HoMo6S8 is a metal, with no band gap. The conduction band of Cu3HoS3 lies around 1.65 eV above its valence band. HoBi has no band gap: it is a metal. Lu0.5Ho0.5VO4 is characterized by a band gap of around 3.68 eV. Ho2S3 has a 2.58 eV band gap. The valence and conduction bands of CsHgGdSe3 are separated by approximately 2.54 eV.